Laboratory data

composition	bulk modulus (experimental) [GPa]
CoSi (P213)	207
Zn (P63/mmc, hcp, 300 K)	63
Co2SiO4 (Pnma)	148
Sn(Mo3S4)2 (R-3, powder)	84
SrBrF (P4/nmm)	51
Ga2O3 (C2/m)	183
NiO (R-3m, powder)	203
La4Ni3O8 (I4/mmm, powder)	134